Reported measurements

compound	unit cell (measured)
Nb4.77Te4 (I4/m)	a = 10.234 Å, c = 3.702 Å
ZrPbO3 (Pbam, 100 K)	a = 5.884 Å, b = 11.787 Å, c = 8.231 Å, 14.27 Å³ per atom
Ca2VP3O11 (P21/c, 296 K)	11.74 Å³ per atom
Cu3Ge (Pmmn)	a = 4.2 Å
YZnCuAs2 (P-3m1)	c = 6.692 Å
Sr2CuTe0.2W0.8O6 (I4/m)	a = 5.431 Å, c = 8.423 Å
Ti0.9Nb0.9Hf0.2AlC (P63/mmc)	a = 3.098 Å, c = 13.844 Å
Ba2InSbSe5 (Cmc21, 153 K)	a = 4.305 Å, b = 18.968 Å, c = 13.034 Å
HfFe2Si2 (Pbcm, powder, orthorhombic HfFe2Si2 type)	a = 7.445 Å, b = 7.054 Å, c = 5.057 Å
Sr2CoH6O6 (P21/c, 298 K)	9.54 Å³ per atom
PrSn3 (Pm-3m)	a = 4.716 Å
Sb8(Pb3S7)3 (C2/c, 293 K)	a = 13.63 Å, b = 11.969 Å, c = 24.58 Å
Y4Si2S3O7 (I41/amd, 100 K)	a = 11.671 Å, c = 13.587 Å, 14.46 Å³ per atom
K2TeClF5 (P21/c)	19.96 Å³ per atom
TbNi4Ga (P6/mmm, powder, hexagonal CaCu5 type, 300 K)	a = 4.948 Å, c = 4.043 Å
SnSe (Pnma)	a = 11.515 Å, b = 4.159 Å, c = 4.451 Å
ZrBH5C6Cl4O2 (P21/c, 240 K)	15.35 Å³ per atom
Fe0.911Si1.755Al0.245 (P4/mmm)	a = 2.711 Å
Sr0.066Bi2Se2.63S0.36 (R-3m, 295 K)	a = 4.134 Å, c = 28.517 Å
TaAl3 (I4/mmm)	a = 3.841 Å, c = 8.54 Å
NaVTeO5 (P21/c, 293 K)	13.89 Å³ per atom
TlBiP2S6 (P21, 298 K)	a = 6.597 Å, b = 7.375 Å, c = 9.791 Å
Ba3Zr2S7 (P42/mnm, n=2 Ruddlesden-Popper, tetragonal, 100 K)	a = 7.071 Å, c = 25.418 Å
ErSi2Ni10 (P4/nmm)	a = 8.168 Å, c = 4.656 Å, 11.95 Å³ per atom
ZrP2(HO3)2 (P-3, powder)	a = 5.418 Å, c = 5.579 Å
C20H20S4Sn (I-4, 100 K)	a = 11.629 Å, c = 7.592 Å, 11.41 Å³ per atom
Cu3Te2Br2O6 (C2/m)	17.61 Å³ per atom
LiBIr (Fddd)	a = 6.116 Å, b = 9.154 Å, c = 10.466 Å, 12.21 Å³ per atom
MgCoH16Cl4O8 (P-1)	10.84 Å³ per atom
HoMnO3 (Pnma, 295 K)	a = 5.835 Å, b = 7.361 Å, c = 5.257 Å
H5C6I (Pbcn, 213 K)	a = 15.27 Å, b = 11.071 Å, c = 7.703 Å, 13.56 Å³ per atom
Ca4SmB3O10 (Cm)	12.76 Å³ per atom